Laboratory data

formula	unit cell (lab-measured)
Mn0.2Fe0.8NiGe (P63/mmc, 300 K)	a = 4.039 Å, c = 5.129 Å
CuP2H4O4 (Pbca, 100 K)	a = 5.301 Å, b = 6.232 Å, c = 14.243 Å, 10.69 Å³ per atom
K2SbF5 (P21/c)	17.16 Å³ per atom
CsCuZrTe3 (Pnma, 293 K)	a = 10.949 Å, b = 4.136 Å, c = 16.904 Å
Al1.998Fe0.002SiO5 (Pnma)	c = 7.486 Å
SrYSi4N7 (P63mc)	a = 5.997 Å, c = 9.659 Å, 11.57 Å³ per atom
P3H11N4O9 (P-1)	9.58 Å³ per atom
LiMgBi (F-43m, powder, 295 K)	a = 6.75 Å
RbSm2Ag3Se5 (Cmcm, 153 K)	a = 4.322 Å, b = 15.229 Å, c = 17.42 Å
Mg0.175Fe0.896Al1.929O4 (Fd-3m, 296 K)	a = 8.149 Å
Sr2NiWO6 (I4/m, powder, 292 K)	a = 5.564 Å, c = 7.902 Å
Au0.79Co0.21 (Fm-3m, nanostructure)	a = 4.004 Å
Cu2Zn0.9Mn0.1SnS4 (I-4)	a = 5.433 Å, c = 10.886 Å
C7H6NO2 (P-1, 173 K)	9.71 Å³ per atom
ThPt (Cmcm)	a = 3.9 Å, b = 11.09 Å, c = 4.454 Å
Ca2CdAs2 (Cmc21, 296 K)	a = 4.316 Å, b = 16.506 Å, c = 7.142 Å, 25.44 Å³ per atom
RuB2 (Pmmn)	c = 4.045 Å
MnC4O2N8H4 (P21/c, 293 K)	10.94 Å³ per atom
Mg2SiO4 (Pnma, 295 K)	a = 10.205 Å, b = 5.984 Å, c = 4.754 Å, 10.37 Å³ per atom
TiFeO3 (R-3, powder)	a = 5.086 Å, c = 14.077 Å
TbCuAs2 (P4/nmm, 293 K)	a = 3.901 Å, c = 9.901 Å, 18.83 Å³ per atom
NaRh(SO4)2 (C2/m)	a = 7.921 Å, b = 5.127 Å, c = 7.134 Å
YFe6Ge6 (P6/mmm)	a = 5.12 Å
FeTe2BrO5 (P21/c, 291 K)	16.67 Å³ per atom
H5C3N3O2 (Pna21, 296 K)	a = 19.132 Å, b = 6.717 Å, c = 3.891 Å, 9.62 Å³ per atom
CuH2Pb2Br3O2 (I41/acd, 298 K)	a = 14.171 Å, c = 15.849 Å, 19.89 Å³ per atom
InAgS2 (R-3m, powder, 293 K)	a = 3.772 Å, c = 19.349 Å
Bi4Ge1.62Si1.38O12 (I-43d)	a = 10.431 Å
Ti0.95Mo0.05C0.5N0.5 (Fm-3m)	a = 4.283 Å
Rh2Si (Pnma)	a = 5.41 Å, b = 3.93 Å, c = 7.38 Å
CoH16C5SN2O9 (P-1, 293 K)	9.55 Å³ per atom
Ca0.85Y0.15F2.15 (Fm-3m, 293 K)	a = 5.493 Å